For Sr3Fe2Cl2O5, the band gap is 2.2 eV. For Sr0.98Ba0.02SnO3, the band gap is around 3.97 eV. How wide is the band gap in SrLa4Ti4O15? It's approximately 3.82 eV. SrLiAl3N4 is a wide-gap material. Its band gap is about 4.7 eV. SrBi2Ta2O9 is characterized by a band gap of about 4.0 eV. How wide is the band gap in SrB6? It's 1.0 eV.